What is the band gap of CaGaSi? It has none, as it is a metal. What is the band gap of CaAl₂S₄? It is 4.63 eV.